Sn2SbS1.8Se0.2I3
Energy gap: 1.6 eV

MgYb₂S₄
Energy gap: 2.5 eV